Experiments find that YVO3 (Pnma, powder, orthorhombic distorted perovskite (GdFeO3 type), C-type orbital order, Pbnm setting, 65 K) has a unit cell of a = 5.28 Å, b = 5.59 Å, c = 7.55 Å.
Experiments find that Sb2S2O (P-1) has a unit cell of 21.4 Å³ per atom.
Experiments find that TmPO4 (I41/amd) has a unit cell of a = 6.83 Å, c = 5.98 Å, 11.6 Å³ per atom.
Experiment gives C3HONCl (P-1, 173 K) a unit cell of 13.4 Å³ per atom.
Experiment gives KH6C2S2NO4 (P21/c) a unit cell of 11.5 Å³ per atom.
Experiments find that K2ReCl6 (P21/c, powder, 15 K) has a unit cell of a = 6.88 Å.
Experiments find that Na3B3H2O7 (Pnma) has a unit cell of a = 8.92 Å, b = 7.15 Å, c = 9.55 Å, 10.2 Å³ per atom.
Experiments find that Mg4FeO5 (Fm-3m) has a unit cell of a = 4.24 Å.
Experiments find that FeAgP2O7 (P21/c, 293 K) has a unit cell of 11.8 Å³ per atom.
Experiment gives BaCoS2 (Cmme, orthorhombic Cmma) a unit cell of a = 6.49 Å, b = 6.44 Å.
Experiments find that Rb2Bi4O7 (C2/c) has a unit cell of 19.7 Å³ per atom.
Experiments find that PrVO4 (I41/amd, powder) has a unit cell of a = 7.37 Å, c = 6.47 Å.
Experiment gives CrSBr (Pmmn, FeOCl-type layered) a unit cell of c = 7.96 Å.
Experiments find that C10H4Cl2N (P21/c, 150 K) has a unit cell of 11.9 Å³ per atom.
Experiments find that MnH8Cl2O4 (P21/c, 293 K) has a unit cell of 10.8 Å³ per atom.
Experiments find that Co1.7MnGa1.3 (F-43m) has a unit cell of a = 5.8 Å.